For Bi2Te1.5S1.5, E_g = 0.2 eV.

Bismuth chloride oxide (BiOCl) is a wide-gap material with a band gap of 3.22 eV.

What is the band gap of BaBiTe₃? It is about 0.26 eV.

The band gap of BiLa is 0 eV, as it is metallic.

Another example is Bi₄O₇, with a band gap of around 1.82 eV.

K0.5Bi0.5TiO3 is a wide-gap material. Its band gap is about 3.01 eV.